Gap
- BaPt2Sb2: 0 eV
- TlSbP2S6: 2.34 eV
- GaAs0.5Sb0.5: 0.81 eV
- Sr3SbN: 1.15 eV